Band gap
- BaZr0.92Fe0.08O3: 3.2 eV
- Ba0.35Sr0.65Si2: 1.15 eV
- BaTa2O6: 4.1 eV
- Ag2BaGeSe4: 1.57 eV